| Crystal | E_g (eV) |
|---|---|
| ZnCd4Te5 | 1.64 |
| LaZnAsO | 1.5 |
| ZnP2 (P41212) | 2.21 |
| NaLiZnS2 | 3.41 |
| Zn3WN4 | 4.0 |
| LiZnN | 1.98 |